Another example is Ag3AsO4, with a forbidden gap of 1.55 eV. GdFeO3 is characterized by a forbidden gap of around 2.21 eV.